For Bi1.1Sb0.9Te2S, the band gap is 0.36 eV. The valence and conduction bands of K₃Sb (α) are separated by 1.1 eV. ErNi0.96Sb possesses a band gap of 0.1 eV. MgTi(NiSb)₂'s band gap is 0.22 eV.